Table 1. Band gap of some solids
Material	Eg (eV)
Li0.6Ag0.4GaS2	3.4
BaScCuS3	2.06
SrEr2S4	3.54
Na6Si3S8O	3.57
SrFBiS2	1.07
NaZrCuS3	1.4
In4S5	0.9
ZnS0.7O0.3	3.1
Cu3BiS3	1.2
silver(I) sulfate (Ag2SO4)	3.86